Laboratory data

Researchers measured SmSi2Ag2 (I4/mmm) and found that its unit cell is a = 4.169 Å, c = 10.69 Å, 18.58 Å³ per atom.

Researchers measured CsGa2Au3 (Pnma, 293 K) and found that its unit cell is a = 13.511 Å, b = 5.614 Å, c = 7.146 Å, 22.58 Å³ per atom.

When U3C4N6O10 (Cmce, 298 K) is measured, the unit cell is a = 13.872 Å, b = 13.658 Å, c = 7.569 Å, 15.59 Å³ per atom.

Researchers measured SmOs4Sb12 (Im-3, filled skutterudite, LaFe4P12-type) and found that its unit cell is a = 9.309 Å.

When CuH10SO9 (P-1) is measured, the unit cell is 8.72 Å³ per atom.

When C12H14CoN4O14S2 (P-1, 293 K) is measured, the unit cell is 10.06 Å³ per atom.

Researchers measured Tl2O3 (Ia-3, powder, 295 K) and found that its unit cell is a = 10.539 Å.

Researchers measured C15H19S6 (P-1, 294 K) and found that its unit cell is 11.32 Å³ per atom.

Researchers measured Ba3Nb6Si4O26 (P-62m) and found that its unit cell is a = 8.981 Å, c = 7.84 Å, 14.04 Å³ per atom.

Researchers measured Ba0.8Sr0.2TiO3 (P4mm, 540 nm) and found that its unit cell is a = 3.994 Å, c = 4.012 Å.

Researchers measured CsBa2Br5 (P21/c) and found that its unit cell is 37.36 Å³ per atom.

When ZnPo (F-43m) is measured, the unit cell is a = 6.309 Å, 31.39 Å³ per atom.

When Fe2P (P-62m) is measured, the unit cell is a = 5.69 Å, c = 3.458 Å, 10.77 Å³ per atom.

When H5C6BrO2 (I41/a, 293 K) is measured, the unit cell is a = 19.25 Å, c = 6.921 Å, 11.45 Å³ per atom.

Researchers measured H2C2O (P21/c, 173 K) and found that its unit cell is 9.14 Å³ per atom.

Researchers measured EuFe4P12 (Im-3) and found that its unit cell is a = 7.806 Å.

When Ca0.99Y0.01F2.01 (Fm-3m, 293 K) is measured, the unit cell is a = 5.466 Å.

Researchers measured C5H5O3N3F (P21/c, 100 K) and found that its unit cell is 9.26 Å³ per atom.

When PrSc0.95Sb (I4/mmm, 300 K) is measured, the unit cell is a = 4.436 Å, c = 16.418 Å.

When C14H9NO (P21/c, 296 K) is measured, the unit cell is 9.75 Å³ per atom.

Researchers measured KPrP4O12 (P21, 296 K) and found that its unit cell is 13.73 Å³ per atom.

Researchers measured CsSb2F7 (C2/c) and found that its unit cell is 18.58 Å³ per atom.

When C13H8I2O (Ccc2, 295 K) is measured, the unit cell is a = 7.438 Å, b = 28.138 Å, c = 6.055 Å, 13.20 Å³ per atom.

Researchers measured YMnSi (P4/nmm, powder) and found that its unit cell is a = 3.97 Å, c = 7.15 Å.

When Al0.14Ga1.86O3 (R-3c) is measured, the unit cell is a = 4.959 Å, c = 13.429 Å.

Researchers measured CaNi2As2 (I4/mmm) and found that its unit cell is a = 4.053 Å, c = 9.9 Å.

Researchers measured CsCHN4 (Pbca) and found that its unit cell is a = 7.341 Å, b = 9.61 Å, c = 12.199 Å.

Researchers measured TiB (Pnma, polycrystal) and found that its unit cell is a = 6.14 Å, c = 4.57 Å.

When FeBW (Pnma, powder, 300 K) is measured, the unit cell is a = 5.824 Å, b = 3.164 Å, c = 6.816 Å.

When Sr2LiCI3N2 (Fd-3m, 293 K) is measured, the unit cell is a = 15.231 Å, 24.54 Å³ per atom.

When Ba2CoAg2(SeO)2 (I4/mmm, powder, 298 K) is measured, the unit cell is c = 20.019 Å.

Researchers measured (NH4)2Hg2SCl4O3 (P21/m) and found that its unit cell is a = 9.712 Å, b = 6.138 Å, c = 10.401 Å.